Table 4. Band gap of some solids
Material	Eg (eV)
V5Si3	0
CsVO3	3.1
V4O7	0.15
K2V3O8	0.5